E_g(B6P) = 3.3 eV. B4.3C is known to have a forbidden gap of approximately 2.09 eV. The valence and conduction bands of YMoB4 are separated by 0.28 eV. For YB2Ru3, the forbidden gap is zero. E_g(Cs3BAs2) = 1.8 eV. For B (β-rhombohedral), the forbidden gap is 1.56 eV. For W5SiB2, the forbidden gap is zero. Take the forbidden gap of Sr2Co(BO3)2 to be 3.5 eV. The valence and conduction bands of BPS4 are separated by approximately 3.3 eV. MoB is a metal, with no forbidden gap.